Some typical values of the band gap are 3.4 eV for GeS2, 0.5 eV for ZrGeTe4, 0 eV for FeGeU, 1.7 eV for Tl2GeSe3, 0 eV for ScGe2, 0 eV for Ge10Ir4Y5, 0.8 eV for Ca3GeO, 2.12 eV for CuY3GeS7, 0.6 eV for HfGeTe4 and 0.25 eV for Ag2GeTe3.